When MgSiO3 (R-3) is measured, the elastic constant C13 is 78 GPa.
Researchers measured CH4N2S (Pnma, 293 K) and found that its elastic constant C13 is 7.2 GPa.
Researchers measured GeO2 (P3121) and found that its elastic constant C13 is 32 GPa.
When Mg0.98Mn0.02O2H2 (P-3m1, brucite, trigonal, 300 K) is measured, the elastic constant C13 is 11.1 GPa.